Consider copper pyrovanadate (Cu2V2O7), which has a band gap of approximately 2.2 eV. It takes around 3.66 eV to lift an electron across the band gap of Lu0.5Tm0.5VO4. The band gap of Bi2BrIO2 is around 1.86 eV. Ba2ScTaO6 has a wider band gap (4.66 eV) than LaZnAsO (1.5 eV). NpSn3 is a metallic conductor, and has no band gap.